Experiments find that Mg2.99Y0.01Sb1.5Bi0.5 (P-3m1) has a Young's modulus of 39 GPa.
Experiment gives Mo0.869Ti0.120C0.011 (Im-3m, 295 K) a Young's modulus of 286 GPa.
Experiment gives LaPO4 (P21/c, polycrystal) a Young's modulus of 133 GPa.
Experiments find that ZrN0.935 (Fm-3m, 93.5% dense) has a Young's modulus of 452 GPa.
Experiment gives Cu3Sn (Cmcm) a Young's modulus of 134 GPa.
Experiments find that ZrFe2 (Fd-3m, polycrystal) has a Young's modulus of 186 GPa.
Experiment gives Ni3Sn4 (C2/m) a Young's modulus of 148 GPa.
Experiment gives Mg2Si0.3Sn0.7 (Fm-3m, cubic antifluorite, 300 K) a Young's modulus of 85 GPa.
Experiment gives Ni3Sn4 (C2/m, film, 420 nm) a Young's modulus of 134 GPa.
Experiment gives Lu2Si2O7 (C2/m) a Young's modulus of 178 GPa.
Experiments find that TiB2 (P6/mmm) has a Young's modulus of 585 GPa.
Experiment gives B12P2 (R-3m, polycrystal) a Young's modulus of 454 GPa.